formula, source, electron mass [m_e]
"In0.33Ga0.67N (P63mc, 300 K)", measured, 0.204